composition	net moment (measured) [μB per formula unit]
CeRh3B2 (P6/mmm, in the basal plane, at a low temperature, by magnetic susceptibility)	0.45
Co3B (Pnma, at a low temperature, on a bulk sample)	3.3
CrBr3 (R-3, by SQUID magnetometry, on single crystals)	3
MnCu2Sn (Fm-3m)	4.1
Mn(CrS2)2 (Fd-3m, roughly, in a non-collinear structure of the Yafet–Kittel type, at 1.8 K, by SQUID magnetometry, on a single crystal)	1.2
GdMg (Pm-3m, roughly, the net moment of a canted state, at a low temperature, by magnetisation measurements)	5